NaIn5S8 is characterized by a forbidden gap of about 2.4 eV. How wide is the forbidden gap in Pb14As6S23? It's approximately 1.38 eV.